LiLu(MoO4)2
Bandgap: 3.58 eV

CsOs2O6
Bandgap: 0 eV

Nb2SnO6
Bandgap: 2.3 eV

SrCu2O2
Bandgap: 3.3 eV

BaAlBO3F2
Bandgap: 7.52 eV

magnesium metagermanate (MgGeO3)
Bandgap: 5.68 eV